The forbidden gap of lanthanum orthotellurate is around 4.3 eV. Take the forbidden gap of Bi12GeO20 to be 3.25 eV. The conduction band of Gd2FeSbO7 lies about 2.15 eV above its valence band. What is the forbidden gap of Cu2WO4? It is approximately 1.97 eV. Consider strontium gallate (SrGa2O4), which has a forbidden gap of about 4.7 eV. $E_g$(bismuth iron chromium oxide (Bi2FeCrO6)) = 1.5 eV. Sodium bismuthate(V) (NaBiO3) has a forbidden gap of approximately 2.6 eV. It takes 3.08 eV to lift an electron across the forbidden gap of Ti0.99Cu0.01O2. Sodium nitrite has a wider forbidden gap (3.14 eV) than ZnCd3O4 (2.8 eV).